| Crystal | Bandgap (eV) |
|---|---|
| GeTe | 0.7 |
| Sr₂NiTeO₆ | 3.71 |
| ZnSe0.5Te0.5 | 2.3 |
| Ca₂CdTeO₆ | 3.9 |
| K₂Cd₃Te₄ | 2.26 |
| Ce₂Te₃ | 1.2 |